BaYSi4N7 has a band gap of 4.9 eV.

Zn2PN3 ($E_g$ = 3.7 eV) is a wide-gap material.

Hf3N4 possesses a band gap of 1.8 eV.

What is the band gap of Ni3CuN? It has none, as it is a metal.

The band gap of Zn0.51Ga0.49N0.49O0.51 is around 2.65 eV.

Ba3Si6O12N2 is an insulator whose band gap is approximately 5.25 eV.

Consider Li0.1Zn0.9Ge1.1Ga0.9N3, which has a band gap of 3.1 eV.

The band gap of Y2Ta2O5N2 is 2.2 eV.

C18H42Bi2I9N3 is a semiconductor. Its band gap is 2.02 eV.

For TiN, the band gap is zero.